Lanthanum vanadite exhibits a band gap of around 1.1 eV. For vanadium tetrasulphide (VS4), the band gap is around 1.0 eV. V3N has a band gap of 0 eV. It is a metal. RhV3 is a metal, with no band gap.